Measurements on SnH12C2N6Cl6 (C2/c, 298 K) yield a unit cell of 14.21 Å³ per atom. By experiment, one obtains for PH6CN3F6 (R-3m) a unit cell of a = 8.294 Å, c = 17.031 Å, 9.95 Å³ per atom. By experiment, one obtains for BeTl2F4 (Pnma, 300 K) a unit cell of a = 7.724 Å, b = 5.902 Å, c = 10.45 Å, 17.01 Å³ per atom. By experiment, one obtains for CeB2Ir3 (P6/mmm) a unit cell of a = 5.52 Å, c = 3.066 Å, 13.48 Å³ per atom. By experiment, one obtains for LaTiNbO6 (Pnma, powder, orthorhombic, Ti/Nb statistically mixed, Pnma setting, 300 K) a unit cell of a = 10.944 Å, b = 7.586 Å, c = 5.452 Å. Measurements on CsSnBr3 (Pm-3m, powder, cubic perovskite) yield a unit cell of a = 5.785 Å. By experiment, one obtains for CuH12C6N2O8 (Fdd2, 100 K) a unit cell of a = 13.656 Å, b = 16.444 Å, c = 9.088 Å, 8.80 Å³ per atom. By experiment, one obtains for C5H5Br5 (P21/c, 150 K) a unit cell of a = 10.635 Å, b = 8.46 Å, c = 11.203 Å. Measurements on LaPtSn (P-62m, powder) yield a unit cell of a = 7.626 Å, c = 4.186 Å. By experiment, one obtains for Zn3PH3Se2O11 (P-1, 293 K) a unit cell of 11.59 Å³ per atom. By experiment, one obtains for HgPo (Fm-3m) a unit cell of a = 6.25 Å, 30.52 Å³ per atom. By experiment, one obtains for NaAsSe2 (Pc, 100 K) a unit cell of 25.47 Å³ per atom.